How wide is the band gap in Be3Al2Si6O18? It's around 8.9 eV.

ZrBe13 is a metal, with no band gap.

For BaHgSnSe4, the band gap is around 1.98 eV.

Another example is Ba1.812H2.618Br, with a band gap of 3.1 eV.

Ba0.999Eu0.001ClI's band gap is 6.26 eV.

The conduction band of Ba2YInSe5 lies about 2.31 eV above its valence band.